Table 2. Band-gap energy of some solids
Material	E_g (eV)
URuGa	0
AGSe (AgGaSe2)	1.8
LiGaSiS4	4.11
Y4GaSbS9	2.06
Al0.2Ga0.8Sb	0.94
Ga2.5As1.5Se1.5	1.6
In1.2Ga0.8HgSe4	1.79
GaInO3	3.3
CoGa3	0
YGa2	0